GaP0.5As0.5 is characterized by a gap of around 2.03 eV. The gap is 3.08 eV in Er3GaS6, against 2.1 eV in CuGa0.3Al0.7O2. Lu3Ga5O12 is an insulator. Its gap is approximately 5.53 eV. The gap of Ga0.6In0.4Sb is approximately 0.4 eV. ThGa2 is a metallic conductor, and has no gap.